Laboratory data

[experimental] C10H7CaN3O5 (P212121, 298 K): unit cell = a = 6.75 Å, b = 9.54 Å, c = 16.53 Å, 10.2 Å³ per atom
[experimental] KTaO3 (Pm-3m): unit cell = a = 3.98 Å
[experimental] Cu3NPd0.175 (Pm-3m, film): unit cell = a = 3.85 Å
[experimental] TaIr3 (Pm-3m): unit cell = a = 3.89 Å, 14.7 Å³ per atom
[experimental] Zr (Im-3m): unit cell = a = 3.62 Å, 23.7 Å³ per atom
[experimental] H4CN2O (P-421m, 60 K): unit cell = a = 5.57 Å, c = 4.69 Å, 9.1 Å³ per atom
[experimental] C4H7O6N3 (P21/c, 100 K): unit cell = 10.1 Å³ per atom
[experimental] N2TeSeSCl2 (Pbca): unit cell = a = 7.94 Å, b = 19.97 Å, c = 8.43 Å, 23.9 Å³ per atom